| formula | value [GPa/GPa (dimensionless)], measured |
|---|---|
| HgTe (F-43m): Hydrostatic pressure derivative dc11/dP of the elastic constant c11 of zincblende HgTe; positive means it stiffens under compression | 3.3 |